Some typical values of the band gap are 2.7 eV for Ba2MgMoO6, 2.88 eV for BaGa2SiSe6, 3.65 eV for BaSn(PO4)2, 0 eV for NbBe12, 0 eV for Nb3Be, 1.61 eV for Cd0.97Be0.03Te, 0 eV for Nb3Be2, 5.5 eV for BeS, 0 eV for TaBe12 and 2.8 eV for BeTe.